Some typical values of the band gap are 1.9 eV for BaMnSnS4, 0 eV for Co4La3Sn13, 2.17 eV for KInSn2S6, 0 eV for Co3Sn2S2, 0.54 eV for KSnSb, 0 eV for La3Rh4Sn13, 0.16 eV for Pb0.94Sn0.06Se0.94Te0.06, 0 eV for UCu2Sn, 3.4 eV for SnBr2 and 2.71 eV for CsSnCl2.7Br0.3.